BGGS's band gap is around 3.26 eV.

KCuLa₂S₆ is a semiconductor whose band gap is around 2.4 eV.